The band-gap energy is 1.4 eV for C26H16, 0 eV for PrNi2B2C, 2.58 eV for C16H22Br6F2N2Sn, 0 eV for LuC2, 5.0 eV for C10H8 and 0 eV for MoC.